| Material | $E_g$ (eV) |
|---|---|
| AgF2 | 2.2 |
| AgLaSiS4 (P21/c) | 3.33 |
| Ag2SrGeS4 | 1.73 |
| CsAgTeS3 | 2.4 |